Laboratory data

In the laboratory, Yb2Ge2O7 (P41212) shows a unit cell of c = 12.26 Å.
In the laboratory, C5H9O7N6SF3 (P-1, 150 K) shows a unit cell of 11.28 Å³ per atom.
In the laboratory, Cu0.952Pd0.554Sn (P63/mmc) shows a unit cell of a = 4.256 Å, c = 5.223 Å.
In the laboratory, CdGeO3 (C2/c) shows a unit cell of 12.98 Å³ per atom.
According to lab measurements, FeH10S2N4O8 (P-1, 120 K) has a unit cell of 8.78 Å³ per atom.
In the laboratory, SrB2S4 (R-3) shows a unit cell of a = 8.605 Å, c = 21.542 Å, 21.93 Å³ per atom.
According to lab measurements, HoP4HO12 (P21/c, 296 K) has a unit cell of 12.64 Å³ per atom.
According to lab measurements, RbUCrH3O8 (P21/c, 296 K) has a unit cell of 14.31 Å³ per atom.
According to lab measurements, Nb3NiS6 (P6322, powder) has a unit cell of a = 5.758 Å, c = 11.897 Å.
In the laboratory, C6H10N22O4 (P-1, 173 K) shows a unit cell of a = 6.389 Å, b = 8.242 Å, c = 8.439 Å.
According to lab measurements, AlPO4 (Pm-3n, 200 K) has a unit cell of a = 9.037 Å, 20.50 Å³ per atom.
According to lab measurements, PdTe0.40Pb0.61 (P63/mmc) has a unit cell of a = 4.147 Å, c = 5.7 Å.
In the laboratory, Cr0.04Fe1.96O3 (R-3c) shows a unit cell of a = 5.035 Å, c = 13.741 Å.
In the laboratory, MoH10C2N2O2F4 (P-1, 100 K) shows a unit cell of 9.15 Å³ per atom.
In the laboratory, CaNi2P2 (I4/mmm) shows a unit cell of a = 3.916 Å, c = 9.363 Å.
In the laboratory, HoNiBi (F-43m, polycrystal) shows a unit cell of a = 6.391 Å.